Table 7. Band gap of some solids
Material	$E_g$ (eV)
Pb0.83Sn0.17Se	0.11
Hf0.3Ti0.7Se2	0.1
niobium diselenide (NbSe2)	0
SnS0.8Se1.2	1.53